The bandgap is 2.0 eV for MgGeP₂, 2.7 eV for Mg0.375Mn0.625GeN2, 0 eV for Mg, 4.75 eV for Zn0.5Mg0.5Ga2O4, 4.05 eV for MgSe and 8.2 eV for MgBr₂.